Band-gap energy
- Rb3Sb2Br9: 2.48 eV
- Cd2Hg2Br2S2: 2.41 eV
- Cs2InAgBr6: 2.36 eV
- CrBr3: 1.48 eV
- HgIBr: 2.7 eV
- Cs2NaY0.997Ce0.003Br6: 6.16 eV
- CsSnBr2.01Cl0.99: 2.1 eV
- Mo6S3Br6: 1.64 eV
- CsSnBr0.99Cl2.01: 2.42 eV
- BaBrF: 8.3 eV